Q: What band topology has been measured for TaP (I41md, a Weyl semimetal, at 10 K, by angle-resolved photoemission, on a single crystal)?
A: touching.

Q: What band topology has been measured for GaPd (P213, by angle-resolved photoemission, on a single crystal)?
A: touching.

Task: give the experimental result for GeBi2Te4 (R-3m, at 50 K, by spin-resolved photoemission, on a crystal with Ge and Bi intermixed).
Answer: band topology strong